{"formula": "As2O3 (P21/c)", "source": "measured", "melting point [K]": 587.1}
{"formula": "Eu (Im-3m)", "source": "measured", "melting point [K]": 1095}
{"formula": "Gd (Im-3m)", "source": "measured", "melting point [K]": 1587}
{"formula": "LuFe2 (Fd-3m)", "source": "measured", "melting point [K]": 1618}